Values from experiment

compound, source, bulk modulus [GPa]
"Sb2Se3 (Pnma, powder)", experimental, 33
CsI3 (Pnma), experimental, 5.6